Reported measurements

formula	value (lab-measured) [mol% Al]
Fe2O3 (R-3c): Share of Fe replaced by Al at which hematite showed no Morin transition (the change on cooling from weakly ferromagnetic to collinear antiferromagnetic order, at about 260 K in pure hematite); Al lowers the Morin temperature	9